Table 1. Band-gap energy of some solids
Material	$E_g$ (eV)
SrBi2O6	1.93
Ca0.98Mg0.02TiO3	3.44